Table 5. Band gap of some solids
Material	$E_g$ (eV)
Gd2Ti2S2O5	1.88
Dy4O4Se3	1.32